The gap in NaHfCuS3 amounts to 1.5 eV. Hf3Ge2 is a metal, with no gap. Eg(NdHfO2N) = 3.4 eV. NiHf2 is a metal, with no gap. Hafnium oxide (HfO2) has a 5.8 eV gap. HfS1.66Se0.34's gap is around 1.73 eV. Take the gap of BaHf0.331Zr0.669S3 to be approximately 1.88 eV. With a gap of around 1.8 eV, hafnium(IV) nitride is a semiconductor. The conduction band of HfS0.8Se1.2 lies about 1.54 eV above its valence band. With a gap of 0.88 eV, HfS1.81Te0.19 is a semiconductor.